{"formula": "LaB6 (Pm-3m, (100) face)", "source": "experimental", "work function [eV]": 2.28}